Pd2HfIn is a metal ($E_g$ = 0 eV).

Pb3Yb is metallic, so its gap is 0 eV.

Tl4PbTe3 has a 0.19 eV gap.

What is the gap of PbO (tetragonal)? It is 1.9 eV.

The gap in PbGeS3 amounts to about 2.57 eV.

The accepted value for the gap of La2PbSe4 is around 1.26 eV.

The gap of CuPbAsS3 is around 1.33 eV.

Consider CuPb13Sb7S24, which has a gap of about 1.44 eV.

NbPbS3 has no gap: it is a metal.

It takes around 4.83 eV to lift an electron across the gap of RbPb2Cl5.